Band gap
- LiMgVO4: 3.43 eV
- Li2BaGeSe4: 2.4 eV
- Li2BaSnS4: 3.07 eV
- Li2SnS3: 2.38 eV
- Li2PbGeS4: 2.41 eV
- LiMgN: 3.3 eV
- Li2SrSiS4: 3.94 eV
- LiInTe2: 1.5 eV
- Li2SrSnS4: 3.1 eV
- LiCu3TiS4: 2.23 eV